Table 1. Gap of some solids
Material	E_g (eV)
KSnAs	0.65
YbNi₄As₂	0